It takes 1.12 eV to lift an electron across the band gap of Nb₃Cl₈.

The accepted value for the band gap of GdBi₂ClO₄ is 2.34 eV.

Cs₃Bi₂Cl₉ exhibits a band gap of 3.28 eV.

Nd₃WO₆Cl₃ ($E_g$ = 3.66 eV) is a wide-gap material.

With a band gap of 2.88 eV, CsPbBrCl₂ is a semiconductor.

CsSnBr2.01Cl0.99 is characterized by a band gap of approximately 2.1 eV.